Table 2. Band-gap energy of some solids
Material	$E_g$ (eV)
Zr0.2Ti0.8S3	1.19
Ge2Zr	0
NaZrCuS3	1.4
Zr	0